Values from experiment

RbC3O3N7 (Pca21, 153 K) by measurement -> unit cell a = 10.203 Å, b = 9.936 Å, c = 7.395 Å, 13.39 Å³ per atom
Sr2Cu3O5 (Cmmm, powder, 290 K) by measurement -> unit cell b = 19.396 Å
Pu5Ir3 (I4/mcm) by measurement -> unit cell a = 11.012 Å, c = 5.727 Å, 21.70 Å³ per atom
BaAu0.4Si1.6 (P6/mmm) by measurement -> unit cell a = 4.193 Å, c = 5.032 Å
LaO0.5F0.5BiSe2 (P4/nmm, powder, tetragonal ZrCuSiAs-type layered structure) by measurement -> unit cell a = 4.159 Å, c = 14.016 Å
SrH4Cl2O2 (C2/c, 2 K) by measurement -> unit cell 13.23 Å³ per atom
Mn(CrS2)2 (Fd-3m) by measurement -> unit cell a = 10.116 Å
GdPd2P2 (I4/mmm, powder, ThCr2Si2-type tetragonal, 300 K) by measurement -> unit cell a = 4.08 Å, c = 9.86 Å
Cd2P3I (Cc) by measurement -> unit cell a = 8.243 Å, b = 9.334 Å, c = 7.516 Å
Be2Te7Cl6 (Pnnm) by measurement -> unit cell a = 5.416 Å, b = 9.748 Å, c = 16.644 Å, 29.29 Å³ per atom
Ni3Fe0.6Al0.4 (Pm-3m) by measurement -> unit cell a = 3.56 Å
Rb4Ge4Se10 (C2/c) by measurement -> unit cell a = 16.095 Å, b = 16.09 Å, c = 9.39 Å
BaCu2O2 (I41/amd) by measurement -> unit cell a = 5.722 Å, c = 10.064 Å, 16.48 Å³ per atom
CaC2S2(OF)6 (R-3, powder) by measurement -> unit cell c = 31.142 Å
CsNdO2 (P63/mmc) by measurement -> unit cell a = 3.672 Å, c = 13.72 Å, 20.03 Å³ per atom
YbVO3 (Pnma) by measurement -> unit cell a = 5.566 Å, b = 7.545 Å, c = 5.232 Å, 10.99 Å³ per atom